Ba₂BiInSe₅
Bandgap: 1.4 eV

CsZnErSe₃
Bandgap: 2.63 eV

cerium monosilicide (CeSi)
Bandgap: 0 eV

LuCu₂Si₂
Bandgap: 0 eV

Ir₂Si₂Th
Bandgap: 0 eV

bismuth silicon oxide (Bi₁₂SiO₂₀)
Bandgap: 3.25 eV

Cu₆Si₆O₁₈
Bandgap: 3.52 eV

silicon triboride (SiB₃)
Bandgap: 2.0 eV

Cu₂SrSiS₄
Bandgap: 3.04 eV

YCo₉Si₄
Bandgap: 0 eV